How wide is the band gap in MnCd4Te5? It's 1.72 eV.

Consider CdTm2S4, which has a band gap of approximately 2.4 eV.

The conduction band of Cd0.99Be0.01Te lies about 1.53 eV above its valence band.

Consider CdTl2Se4, which has a band gap of 0.84 eV.

Eg(CsCdDySe3) = 2.57 eV.

Another example is cadmium thiogermanate, with a band gap of 2.52 eV.

Consider CCdTS, which has a band gap of 1.38 eV.

How wide is the band gap in C2H8CdI2N4S2? It's 3.83 eV.

For Cd(LuS2)2, the band gap is about 2.5 eV.

Ag2CdGeS4 is characterized by a band gap of around 2.32 eV.